The bandgap in Li2Mg2Ge2S6 amounts to 3.18 eV. Ba3Fe2O5Cu2S2 (Eg = 1.03 eV) is a semiconductor. Another example is La5Cu6.33O4S7, with a bandgap of around 2.0 eV. Pb10Ag3Sb11S28 exhibits a bandgap of 1.39 eV. CaS's bandgap is 4.4 eV. The conduction band of Hg4BiS2Cl5 lies 2.52 eV above its valence band. CoSbS is characterized by a bandgap of about 0.69 eV. CuBS2 is a wide-gap material. Its bandgap is approximately 3.61 eV. It takes 1.62 eV to lift an electron across the bandgap of Cu3GdS3. For LiLa3GeS7, the bandgap is around 3.02 eV.